The forbidden gap of RbVO₃ is 3.1 eV.

RbZnAgS₂ is known to have a forbidden gap of 2.05 eV.

RbHg has a forbidden gap of 0 eV. It is a metal.

The accepted value for the forbidden gap of RbI is about 6.1 eV.

The forbidden gap of Rb0.25WO3 is 0 eV, as it is metallic.

What is the forbidden gap of RbSc(SeO₃)₂? It is 4.9 eV.

For RbBr, Eg = 7.4 eV.

For RbZn₂BO₃Cl₂, Eg = 6.26 eV.

Take the forbidden gap of Rb₃Ti₃P₅O₂₀ to be around 3.54 eV.

RbBe₂BO₃F₂ exhibits a forbidden gap of around 8.18 eV.